V₃Sb₂
Forbidden gap: 0 eV

Sr₂InSbO₆
Forbidden gap: 4.2 eV